The band gap of SrO is about 5.8 eV.

It takes approximately 2.08 eV to lift an electron across the band gap of Ag2SrSiS4.

Cu2SrGeS4's band gap is 2.8 eV.

For SrCuO2, E_g = 1.42 eV.